Cu3BiS3 is characterized by a bandgap of approximately 1.2 eV.

Cu2MgSn3S8 has a wider bandgap (1.65 eV) than copper gallium ditelluride (CuGaTe2) (1.23 eV).

What is the bandgap of MgCu2? It has none, as it is a metal.

With a bandgap of 2.23 eV, CuTaO3 is a semiconductor.

For SrLaCuS3, $E_g$ = 1.86 eV.